Laboratory data

## HfC0.97 (Fm-3m, 300 K)
Experimental results
Young's modulus: 462 GPa

## Ti0.27V0.73C (Fm-3m)
Experimental results
Young's modulus: 413 GPa

## Cu2Ga0.1Ge0.9Se3 (Imm2, 295 K)
Experimental results
Young's modulus: 54 GPa

## Fe0.952Ni0.048 (Im-3m)
Experimental results
Young's modulus: 199 GPa